Experimental results

Researchers measured VFeMoO7 (P-1, of the Fe moments, at 4 K, by neutron diffraction, for Fe) and found that its magnetic order is antiferromagnetic.
When MnNb4S8 (P63/mmc, 2H-NbS2 intercalate with 2a x 2a Mn superstructure) is measured, the magnetic order is ferromagnetic.
When EuCo2As2 (I4/mmm, ThCr2Si2 type, 5 K) is measured, the magnetic order is antiferromagnetic.
Researchers measured ErFe2Si2 (I4/mmm, of the Er moments, with k = (0, 0, 1/2), by neutron diffraction, on a polycrystal, at low temperature, for Er) and found that its magnetic order is antiferromagnetic.
When VBr2 (P-3m1, in a 120° pattern, by neutron diffraction, at low temperature) is measured, the magnetic order is antiferromagnetic.
Researchers measured TbFe2Ge2 (I4/mmm, of the Tb moments, down to 1.8 K, by magnetisation and heat capacity, on a single crystal, for Tb) and found that its magnetic order is antiferromagnetic.
When Ge2Pd2Yb (I4/mmm) is measured, the magnetic order is none.
When GdCuSi (P63/mmc, at low temperature) is measured, the magnetic order is antiferromagnetic.
When SmTiO3 (Pnma, orthorhombic perovskite (Pbnm)) is measured, the magnetic order is antiferromagnetic.
Researchers measured CeTiGe (I4/mmm, down to 2 K, by magnetisation and specific heat) and found that its magnetic order is none.
When CdCr2S4 (Fd-3m, normal cubic spinel, 2 K) is measured, the magnetic order is ferromagnetic.
When AgGdSi (P-62m, by magnetometry, on a polycrystal, at low temperature) is measured, the magnetic order is antiferromagnetic.